Nb₂P₅ has no band gap: it is a metal.

Nb₃P has a band gap of 0 eV. It is a metal.